Some typical values of the band-gap energy are 0 eV for copper disulfide (CuS2), 2.22 eV for Cu1.93Zn0.98Si1.03Se4, 0 eV for Cu0.8Ni0.2, 3.74 eV for Cs5Cu3Cl6I2, 0 eV for KCu4S2Te and 1.05 eV for Ag3CuS2.